Table 3. Band gap of some solids
Material	$E_g$ (eV)
strontium bismuth niobium oxide (SrBi2Nb2O9)	3.43
LiMgBi	0.4
yttrium monobismuthide (YBi)	0
Cs2KBiCl6	3.35
CuBiSCl2	1.44
C8H22N2OBi2I8	1.91